Cu3Al2 has a band gap of 0 eV. It is a metal.

E_g(EuCu3Fe4O12) = 0.12 eV.